With a band gap of approximately 1.6 eV, LaErS₃ is a semiconductor. The band gap of LaPt₅ is 0 eV, as it is metallic.